The energy gap is 3.1 eV in SrY2S4, against 0.16 eV in YPtSb. Sr2YNbO6 and BaYSi4N7 have energy gaps of 3.9 and 4.9 eV, respectively.